The band gap of In3Sn is 0 eV, as it is metallic.

$E_g$(Sn2SbS2I3) = 1.5 eV.

BaHgSnSe4 and BaZnSnS4 have band gaps of 1.98 and 3.25 eV, respectively.

CdSnSBr2 has a band gap of 2.72 eV.

The valence and conduction bands of ZrSnS3 are separated by around 1.16 eV.

Na8Sn2(Ge2S6)2 ($E_g$ = 2.06 eV) is a semiconductor.

Cu3NaSn2O6 ($E_g$ = 2.2 eV) is a semiconductor.

CeRhSn has a band gap of 0 eV. It is a metal.

What is the band gap of Sn (white)? It has none, as it is a metal.